The forbidden gap of Li0.8Zn0.2Ge1.8Ga0.2N3 is about 3.54 eV. With a forbidden gap of 1.6 eV, BaGe7P12 is a semiconductor. Ge5Ir3La2 is a metal, with no forbidden gap. RuSi0.5Ge0.5 is a narrow-gap material whose forbidden gap is about 0.2 eV.